| Crystal | Energy gap (eV) |
|---|---|
| Ni₃TeO₆ | 2.6 |
| LaMnO₃ | 1.1 |